| Compound | $E_g$ (eV) |
|---|---|
| CsGeB₃O₇ | 5.76 |
| SrAl₂O₄ | 6.5 |